KSc(SeO3)2
Band gap: 5.4 eV

CsNdTa2O7
Band gap: 4.4 eV